The band gap is 2.23 eV for Sm4GaSbS9, 3.4 eV for Sb4Cl2O5, 2.65 eV for Mn(SbO2)2 and 0.16 eV for YPtSb.